BaYSi4N7 has a band gap of 4.9 eV.

With a band gap of around 2.63 eV, barium chromate(VI) (BaCrO4) is a semiconductor.

Ba3(VO4)2 is a wide-gap material with a band gap of 3.8 eV.

For Ba2CoWO6, E_g = 2.46 eV.

BaGeOS2 (E_g = 4.43 eV) is a wide-gap material.

BaGe3 is a metal, with no band gap.